The accepted value for the band gap of Ga1.4In0.6O3 is about 3.98 eV.

For Mn2Ga, the band gap is zero.

Eg(LaGaS2O) = 3.0 eV.

CuGaTe2's band gap is approximately 1.23 eV.

GaTaO4 is a wide-gap material whose band gap is approximately 4.61 eV.

The valence and conduction bands of Ga0.25Al0.75As are separated by around 2.0 eV.

The accepted value for the band gap of Cu0.735Ga0.71Ge0.285S2 is 2.11 eV.

CoGa3 is a metal (Eg = 0 eV).

BaGa2SnSe6 is a semiconductor. Its band gap is around 1.95 eV.

The band gap in CuGa0.25In0.75Se2 amounts to 1.13 eV.